Experimental results

- Ag2CuInF7 (Imma, powder): unit cell (measured) a = 7.346 Å, b = 10.75 Å, c = 7.91 Å
- Fe2TeSe (P4/nmm): unit cell (measured) a = 3.791 Å, c = 5.957 Å